The band gap is 5.06 eV for Na₂H₃C₃N₃O₄ and 2.53 eV for Na₄MgGe₂Se₆.